What is the band gap of copper selenophosphate? It is approximately 1.35 eV. Tin selenohypodiphosphate (Sn₂P₂Se₆) has a band gap of about 1.73 eV. ZnP₂ (P41212)'s band gap is 2.21 eV. What is the band gap of boron thiophosphate? It is approximately 3.3 eV.